| Compound | $E_g$ (eV) |
|---|---|
| SiH0.8O0.1Cl0.1 | 2.53 |
| calcium dichloride | 10.5 |
| potassium tetrachloropalladate(II) | 1.83 |
| nickel(II) chloride (NiCl2) | 4.7 |
| CsPbBr1.2Cl1.8 | 2.65 |
| titanium(III) oxychloride (TiOCl) | 1.8 |
| rubidium tetrachloroaurate | 2.37 |
| Cs2AgTlCl6 | 1.96 |
| CsSnCl2.7Br0.3 | 2.71 |
| Cs3Bi2Br4.48Cl4.52 | 2.78 |